It takes about 1.66 eV to lift an electron across the forbidden gap of GaTe.

La2TeO6 (Eg = 4.3 eV) is a wide-gap material.

Hg2GeTe4 has a forbidden gap of about 0.4 eV.

For Bi2Te1.6S1.4, Eg = 0.2 eV.